{"formula": "GaSe (P63/mmc): Acceptor level in Cd-doped GaSe, as its height above the valence-band top (positive = inside the gap), from the 1.95 eV conduction-band-to-acceptor emission that appears with Cd doping", "source": "measured", "value [eV]": 0.18}
{"formula": "BeO (P63mc): Peak photon energy of the emission of the exciton trapped at a Zn impurity in BeO, lower than the 6.7 eV self-trapped exciton emission of undoped BeO (the band's position, not a shift)", "source": "measured", "value [eV]": 6}
{"formula": "LiF (Fm-3m): Photon energy of the peak of the F-centre optical absorption band (one electron trapped at a fluorine vacancy), inside the band gap of LiF, at room temperature", "source": "measured", "value [eV]": 4.98}
{"formula": "Ga2O3 (C2/m, film, 295 K): Energy of the Gd3+ dopant's first excited 4f level (6P7/2) above its 8S7/2 ground state in Gd-implanted beta-Ga2O3 (peak Gd about 5 at.% of the cations), seen as ultraviolet emission at room temperature; an internal transition of the ion, not a band gap or a level measured from a band edge", "source": "measured", "value [eV]": 3.92}
{"formula": "KBr (Fm-3m, 77 K): Peak photon energy of the Tl+ A_X emission band (lower-energy part of the Stokes-shifted dopant doublet, excited in the A band) at 77 K in KBr with 1.00 mol% Tl on K sites", "source": "measured", "value [eV]": 3.41}
{"formula": "KI (Fm-3m, 80 K): Energy of the upper localized-exciton absorption band of iodide ions (proposed spin-orbit partner of the 6.69 eV band) at the Cl-rich end of KI(1-x)Cl(x) (x near 1, dilute iodide in KCl), at 80 K", "source": "measured", "value [eV]": 7.49}
{"formula": "ZnS (F-43m): Hydrostatic (volume) deformation potential dEg/dlnV of the direct E0 band gap of zinc-blende ZnS, linear fit over 0-15 GPa; negative means the gap widens as the volume shrinks (uncertainty 0.2 eV)", "source": "measured", "value [eV]": -5}
{"formula": "InSe (P-6m2): Depth of the shallower of two hole traps in Pb-doped InSe, above the valence band top (positive is into the gap); the authors think it is probably a defect or complex due to Pb precipitated between the layers, not Pb on the In site", "source": "measured", "value [eV]": 0.49}
{"formula": "CsI (Pm-3m, film, 78 K): Hydrostatic deformation potential of the first (lowest, s-like conduction band) exciton peak at 78 K, from its linear shift under a few kbar; negative means the peak rises in energy on compression", "source": "measured", "value [eV]": -2.1}
{"formula": "CdTe (F-43m): Activation energy for dissolving phosphorus in CdTe, from the rise of its surface concentration with diffusion-anneal temperature over 870-1100 K (positive: solubility increases with temperature)", "source": "measured", "value [eV]": 1.3}
{"formula": "LiCSN (Pnma, polycrystal): Migration enthalpy of a Li vacancy in anhydrous LiSCN (a barrier, positive; not a formation energy), from a cube-root-law fit to conductivity measured up to 270 °C with a defect interaction that follows thermal expansion", "source": "measured", "value [eV]": 0.7}
{"formula": "LaAlO3 (R-3c): Photon energy of the slow sub-gap emission band attributed to oxygen vacancies in LaAlO3 because it is sensitive to oxygen content; an emission energy, not a level measured from a band edge", "source": "measured", "value [eV]": 2.5}
{"formula": "SiO2 (P3221): Approximate peak energy of the sub-gap optical absorption band tentatively assigned to the E'2 centre (modelled as a hydrogen atom bound at an oxygen vacancy) in irradiated alpha-quartz; the assignment is unconfirmed", "source": "measured", "value [eV]": 5.4}
{"formula": "ZnGeP2 (I-42d): Hole binding energy (acceptor level above the valence band maximum) of the native acceptor attributed to the Zn vacancy in ZnGeP2, from Hall effect or resistivity versus temperature; upper end of the quoted experimental range 0.5-0.55 eV", "source": "measured", "value [eV]": 0.55}
{"formula": "BaLiF3 (Pm-3m): Migration barrier of a fluoride-ion (F-) interstitial in BaLiF3: the energy to hop, positive, formation energy not included; one approximate figure quoted for both F- interstitials and F- vacancies", "source": "measured", "value [eV]": 0.5}
{"formula": "Sb2S3 (Pnma, film): Direct optical band gap of Sn-doped Sb2S3 films with 1.0 to 7.2 at% Sn: upper end of the reported 1.71-1.72 eV range, barely above the 1.70 eV of the undoped film", "source": "measured", "value [eV]": 1.72}